The band gap is 0.36 eV for InAs and 3.24 eV for Cs2InP2S7.